Ce2IrIn8 has no forbidden gap: it is a metal. For InSb, E_g = 0.17 eV.